| Material | Eg (eV) |
|---|---|
| Cs₂InAgBr₆ | 2.36 |
| Cs₅P₅Se₁₂ | 2.17 |
| cesium hexabromoplatinate(IV) | 1.88 |
| CsSbS₆ | 2.25 |
| CsZnErTe₃ | 2.12 |
| cesium chloroplatinate | 2.16 |